VO2 is a semiconductor with a band gap of 0.65 eV.

How wide is the band gap in V4O7? It's 0.15 eV.

The band gap of Rb2LiVO4 is around 3.8 eV.

GeV4S8 (F-43m) is characterized by a band gap of 0.3 eV.